| composition | vacancy formation energy [eV], measured |
|---|---|
| Sn (I41/amd, by Doppler broadening of positron annihilation) | 0.54 |